Tungsten hemiboride has a band gap of 0 eV. It is a metal. Another example is Cs2WO1.3Cl4.7, with a band gap of around 1.35 eV.